Ba₃SnSb₂Se₈ is characterized by a bandgap of 0.97 eV.

The bandgap in BaHgSnSe₄ amounts to about 1.98 eV.